Cu₆PS₅Br
Band gap: 2.2 eV

RbPb₂Br₄I
Band gap: 2.94 eV